Tl2SiSe3's band gap is around 2.1 eV. Hf2Se3S (E_g = 1.35 eV) is a semiconductor.